NaB₃P₂S₁₀ has a band gap of 3.42 eV.

B₁₂As₂ exhibits a band gap of 3.47 eV.

Re₂B has a band gap of 0 eV. It is a metal.

InBO₃ possesses a band gap of 5.3 eV.

KBe₂BO₃F₂ is characterized by a band gap of about 8.43 eV.

CrB is a metal, with no band gap.

YPt₂B₂C has a band gap of 0 eV. It is a metal.

CeIr₃B₂ is a metal ($E_g$ = 0 eV).

The valence and conduction bands of Bi(BO₂)₃ are separated by about 4.55 eV.

The band gap of Pd₃B is 0 eV, as it is metallic.